$E_g$(Eu3In2P4) = 0.5 eV.

Consider Al1.04In0.96P2, which has a bandgap of about 2.3 eV.

What is the bandgap of MoNiP? It has none, as it is a metal.

BaTi(PO4)2 is characterized by a bandgap of 3.8 eV.

As0.19P0.81 ($E_g$ = 0.2 eV) is a narrow-gap material.

Ag6Ge10P12 possesses a bandgap of 0.76 eV.